Experimental results

- TiO2 (P42/mnm, polycrystal): Lattice constant a of undoped rutile, from which rutile with a nominal 6% of Ti replaced by Li showed no significant change: value (experimental) 4.5945 A
- Na3PS4 (P-421c, powder, 295 K): Sb–S bond length in the SbS4 tetrahedra at room temperature when all the P of tetragonal Na3PS4 is replaced by Sb (x = 1, Na3SbS4): value (experimental) 2.3619 A